Band-gap energy
- bismuth telluride iodide (BiTeI): 0.38 eV
- lithium bismuthate (LiBiO₃): 1.63 eV
- Cu₃BiS₃: 1.2 eV
- Ag₂BiO₃: 1.25 eV